Bandgap
- BiGdO₃: 2.25 eV
- Sr₃BiN: 0.89 eV
- Bi₃O₄Cl: 2.8 eV
- BiI₃: 1.7 eV